SrPd2Ge2 is a metal (Eg = 0 eV). CuFe2Ge2 has a band gap of 0 eV. It is a metal.